| Compound | Band gap (eV) |
|---|---|
| BaGe2 | 1.0 |
| GeV4S8 (F-43m) | 0.3 |